| Material | $E_g$ (eV) |
|---|---|
| Cs3Sb0.96Bi1.04Cl9 | 2.83 |
| Cs3(Sb0.43Bi0.57)2Br9 | 2.11 |
| SrFBiS2 | 1.07 |
| BaFMgBi | 0.9 |